| Material | $E_g$ (eV) |
|---|---|
| LiFeP2O7 | 2.58 |
| LiNiO2 | 0.4 |
| LiBa2InS4 | 3.05 |
| NaLiZnS2 | 3.41 |
| Li2BaSnSe4 | 2.18 |
| Li2TeS3 | 1.95 |
| LiNb3O8 | 3.71 |
| Li2MgSnSe4 | 2.62 |
| Li3N | 2.2 |
| Li3GaN2 | 4.15 |